The gap of Cu₂HgSnSe₄ (0.17 eV) is narrower than that of Hg₃Te₂I₂ (1.93 eV).

BaHf0.331Zr0.669S3 has a wider gap (1.88 eV) than Rb₂Hg₆S₇ (1.55 eV).

Hafnium digermanide has no gap: it is a metal.

The gap of BaHf0.45Zr0.55S3 (1.88 eV) is narrower than that of lead hafnium oxide (PbHfO₃) (3.4 eV).

Hafnium (Hf) is metallic, so its gap is 0 eV.

What is the gap of hafnium disilicide? It has none, as it is a metal.

What is the gap of RbHfCuSe₃? It is 1.2 eV.